Reported measurements

Sb2WO6 (P1, triclinic layered Aurivillius) | experimental | unit cell a = 5.554 Å, b = 4.941 Å, c = 9.209 Å
GaS (P63/mmc) | experimental | unit cell a = 3.587 Å, c = 15.492 Å
ZnCr1.94Ta0.06Se4 (Fd-3m, doped, cubic normal spinel) | experimental | unit cell a = 10.479 Å
MoPt2 (Immm) | experimental | unit cell a = 2.765 Å, b = 3.938 Å, c = 8.296 Å, 15.06 Å³ per atom
USb (Fm-3m) | experimental | unit cell a = 6.204 Å, 29.85 Å³ per atom
Nb1.0434Cr1.9566 (Fd-3m) | experimental | unit cell a = 6.997 Å
K3AlP2 (P-1) | experimental | unit cell 29.67 Å³ per atom
SrP2Pd2 (I4/mmm) | experimental | unit cell a = 4.241 Å, c = 9.719 Å, 17.48 Å³ per atom
Rb2SnCl6 (Fm-3m) | experimental | unit cell a = 10.137 Å, 28.94 Å³ per atom
Na5Tb(WO4)4 (I41/a, powder, 300 K) | experimental | unit cell a = 11.471 Å, c = 11.372 Å
AgLaMo2O8 (I-4) | experimental | unit cell a = 5.357 Å, c = 11.753 Å
C6H4S4 (P-1, 298 K) | experimental | unit cell b = 12.906 Å, c = 8.145 Å
Mg4P6SN12 (I-43m) | experimental | unit cell a = 8.286 Å, 12.37 Å³ per atom
Pr0.49Sm0.21Ca0.3CoO3 (Pnma, orthorhombic perovskite, Pnma setting) | experimental | unit cell a = 5.346 Å, b = 7.552 Å, c = 5.35 Å
GdWClO4 (C2/m) | experimental | unit cell a = 10.322 Å
CuH6C6IN2O (P21/c, 173 K) | experimental | unit cell 11.90 Å³ per atom
C2HO4N3 (P21/c, 150 K) | experimental | unit cell 11.65 Å³ per atom
Ti1.98Al0.02O3 (R-3c) | experimental | unit cell a = 5.153 Å, c = 13.609 Å
OsN2 (Pnnm) | experimental | unit cell a = 4.102 Å, b = 4.91 Å, c = 2.714 Å
Sr2B2O5 (P21/c, 295 K) | experimental | unit cell 13.66 Å³ per atom
Bi8Te9 (R-3m) | experimental | unit cell a = 4.41 Å, c = 103 Å, 34.02 Å³ per atom
OsO2F3 (P21/c, 133 K) | experimental | unit cell 13.59 Å³ per atom
C48H26N20 (P-1, 200 K) | experimental | unit cell a = 6.886 Å, b = 10.615 Å, c = 14.45 Å
HoZn2 (Imma) | experimental | unit cell a = 4.456 Å, b = 7.039 Å, c = 7.641 Å, 19.97 Å³ per atom